With a gap of 1.5 eV, NaSn0.5Fe0.5S2 is a semiconductor. Na₂SrSnS₄ has a wider gap (3.12 eV) than Na0.2K0.8AsSe2 (2.07 eV). It takes 2.4 eV to lift an electron across the gap of NaIn₅S₈.